Values from experiment

## ScPO4 (I41/amd, powder, 300 K): Fall in the energy of the O 2p to Eu3+ charge-transfer band (0.5 mol% Eu probe) when 80% of the Sc is replaced by Y, read as a rise of the valence-band top; positive means the band moves to lower energy
Experimental results
value: 0.38 eV